Sr₂ZnTeO₆
Band gap: 4.14 eV

Cd0.95Mn0.05Te
Band gap: 1.66 eV

Ba₅In₄Te₄S₇
Band gap: 2.13 eV

Sn1.03Te
Band gap: 0.21 eV

HgIn₂Te₄
Band gap: 0.86 eV

ditellurium bromide (Te₂Br)
Band gap: 0.6 eV